| Material | Eg (eV) |
|---|---|
| Ga0.999Eu0.001N | 3.39 |
| HgEuSnS4 | 2.14 |
| trieuropium tetrasulfide | 1.7 |
| EuMn2P2 | 0.68 |
| Eu(CdSb)2 | 0.52 |
| Eu2CuO4 | 1.7 |